Li0.062Ni0.938O possesses a band gap of 3.89 eV. The accepted value for the band gap of LiNb0.55Ta0.45O3 is 3.97 eV. The conduction band of LiIO3 lies 4.37 eV above its valence band. For Li2Mg2Ge2S6, the band gap is 3.18 eV.